GaInP₂ is a semiconductor. Its gap is around 1.9 eV.

Take the gap of In₄SnSe₄ to be approximately 1.6 eV.